Ce2Re3Si5 is metallic, so its gap is 0 eV.

The gap of YPd2Si2 is 0 eV, as it is metallic.

What is the gap of LaSi? It has none, as it is a metal.

The accepted value for the gap of CuBaSiTe3 is about 1.65 eV.

LaSi10 is a metal (E_g = 0 eV).

The gap of CePd2Si2 is 0 eV, as it is metallic.